Table 3. Band gap of some solids
Material	$E_g$ (eV)
Te2Pd	0
LaPd2Sb2	0
ErPd2Sn	0
PdMn	0
PdP2	0.65
PdTl2	0